Q: What unit cell has been measured for PtSb (P63/mmc)?
A: a = 4.13 Å, c = 5.48 Å.

Task: give the experimental result for TiTc (Pm-3m).
Answer: unit cell a = 3.11 Å, 15.0 Å³ per atom

Task: give the experimental result for CoP (Pnma, powder).
Answer: unit cell a = 5.08 Å, b = 3.28 Å, c = 5.59 Å

Task: give the experimental result for BiSCl0.194I0.806 (Pnma).
Answer: unit cell a = 8.45 Å, b = 4.14 Å, c = 10.15 Å

Task: give the experimental result for In0.95Ni0.05TaO3.975 (P2/c).
Answer: unit cell a = 4.83 Å

Task: give the experimental result for EuCd2As2 (P-3m1, trigonal CaAl2Si2-type, 300 K).
Answer: unit cell a = 4.44 Å, c = 7.33 Å

Q: What unit cell has been measured for Ti0.77Ta0.23 (P6/mmm)?
A: a = 4.62 Å, c = 2.83 Å.

Q: What unit cell has been measured for HgH12C2Br4N6 (C2/c, 298 K)?
A: 13.9 Å³ per atom.

Q: What unit cell has been measured for SiO2 (P3221)?
A: a = 4.91 Å, c = 5.41 Å, 12.6 Å³ per atom.

Q: What unit cell has been measured for SbCl5 (P63/mmc)?
A: a = 7.41 Å, c = 7.94 Å, 31.5 Å³ per atom.

Task: give the experimental result for Zn3P2H8O12 (Pnma).
Answer: unit cell a = 10.6 Å, b = 18.28 Å, c = 5.01 Å, 9.7 Å³ per atom

Task: give the experimental result for LiN3(H2O) (P63/mcm).
Answer: unit cell a = 9.24 Å, c = 5.6 Å